How wide is the forbidden gap in Ba₂BiInS₅? It's about 1.55 eV. What is the forbidden gap of nickel(II) sulfide? It is 0.15 eV. How wide is the forbidden gap in RbBiS₂? It's approximately 1.36 eV. It takes 0.14 eV to lift an electron across the forbidden gap of tantalum trisulfide (TaS₃).